LuMo6Se8 is a metallic conductor, and has no band gap.

Lutetium pyrosilicate (Lu2Si2O7) is an insulator with a band gap of approximately 7.15 eV.

Al2Lu has no band gap: it is a metal.

AgLu is a metal, with no band gap.

The valence and conduction bands of Lu0.5Er0.5VO4 are separated by approximately 3.68 eV.

What is the band gap of lutecium (Lu)? It has none, as it is a metal.